Band-gap energy
- Co3Sn2S2: 0 eV
- La2SnSe5: 1.65 eV
- Rh4Sn13Sr3: 0 eV
- Cs2SnBr4.25Cl1.75: 3.33 eV
- La3Rh4Sn13: 0 eV
- Rb2Sn4S9: 2.56 eV
- Na8Sn2(Ge2S6)2: 2.06 eV
- Ti6Sn5: 0 eV
- Ce3Sn: 0 eV
- Cu2MgSnS4: 1.6 eV